SrPbO3 possesses a bandgap of around 1.76 eV.

Take the bandgap of SrSiN2 to be approximately 4.2 eV.

How wide is the bandgap in SrZnSiSe4? It's about 1.93 eV.

Sr3BiN is a semiconductor. Its bandgap is 0.89 eV.

Sr3B6Rh8 is metallic, so its bandgap is 0 eV.

With a bandgap of approximately 3.6 eV, Sr2MgWO6 is a wide-gap material.